Reported measurements

By experiment, one obtains for CsI (Pm-3m, as the absorption less the Stokes shift) a Eu2+ emission energy of 2.78 eV.